Band gap
- UAu2Si2: 0 eV
- UIr2: 0 eV